Laboratory data

- SiO2 (C2221, along c, 928 K): High-frequency (electronic) permittivity of SiO2 in the beta-quartz form (P6222) at 928 K, with the field parallel to c (extraordinary ray). This is the value for that phase itself, not a difference from C2221 tridymite: value (lab-measured) 2.44 dimensionless (relative permittivity)